Experimental results

Sr2Pd0.95Fe0.05O3 (Immm, 295 K) | experimental | unit cell a = 3.971 Å, b = 3.542 Å, c = 12.813 Å
Ru (P63/mmc) | experimental | unit cell a = 2.706 Å, c = 4.282 Å, 13.57 Å³ per atom
NdFe10V2 (I4/mmm) | experimental | unit cell a = 8.552 Å, c = 4.763 Å
Fe (Im-3m, 8 K) | experimental | unit cell a = 2.86 Å, 11.70 Å³ per atom
BaLaI4 (C2/c) | experimental | unit cell 40.71 Å³ per atom
RbI (Fm-3m, 298 K) | experimental | unit cell a = 7.34 Å
C2H9O8N11 (C2/c, 100 K) | experimental | unit cell 9.18 Å³ per atom
Sr2H8IrO8 (P21/c, 296 K) | experimental | unit cell 9.55 Å³ per atom
YHO (Fm-3m) | experimental | unit cell a = 5.302 Å
EuAgSeF (P4/nmm, 293 K) | experimental | unit cell a = 4.154 Å, c = 9.218 Å, 19.89 Å³ per atom
Cr3BO6 (Pnma) | experimental | unit cell a = 9.855 Å, b = 8.401 Å, c = 4.414 Å, 9.14 Å³ per atom
U2Co2Sn (P4/mbm) | experimental | unit cell a = 7.208 Å
Cu2SO5 (C2/m) | experimental | unit cell a = 9.37 Å, b = 6.319 Å, c = 7.639 Å
C9H7IN2O (P-1, 293 K) | experimental | unit cell 12.28 Å³ per atom
Ho2Mn2O7 (Fd-3m, powder) | experimental | unit cell a = 9.905 Å
Ti5.008Si2.352Al0.64 (P63/mcm) | experimental | unit cell a = 7.508 Å, c = 5.183 Å
Cu3Sb0.94In0.06Se4 (I-42m, 98.2% dense) | experimental | unit cell a = 5.653 Å, c = 11.253 Å
Ba2Ni7F18 (P-1) | experimental | unit cell 12.29 Å³ per atom
C10H14B2Cl4N2O4Pt (P-1, 293 K) | experimental | unit cell 11.96 Å³ per atom
Fe0.6Ni1.4P2S6 (C2/m) | experimental | unit cell a = 5.867 Å, b = 10.166 Å, c = 6.666 Å
NiPtF6 (R-3) | experimental | unit cell c = 13.756 Å
Ba7MnFe6F34 (C2/m) | experimental | unit cell 15.23 Å³ per atom
CuH12C5SIN2 (P-1, 293 K) | experimental | unit cell 11.63 Å³ per atom
Mg5Pd2 (P63/mmc) | experimental | unit cell a = 8.644 Å, c = 8.16 Å, 18.86 Å³ per atom